Table 5. Band gap of some solids
Material	$E_g$ (eV)
Cu1.1Al0.9Se1.9	2.61
Mg(ScSe2)2	2.3